| Crystal | Energy gap (eV) |
|---|---|
| TaPbS₂ | 0 |
| AgGaGeS₄ | 2.8 |
| CdYb₂S₄ | 2.5 |
| La₅As₂S₉Cl₃ | 2.87 |